Li2PdO3 is a semiconductor whose bandgap is approximately 2.29 eV.

PdTe is a metal, with no bandgap.